CuInS0.4Se1.6
Band gap: 0.99 eV

Zn3In2S6
Band gap: 2.81 eV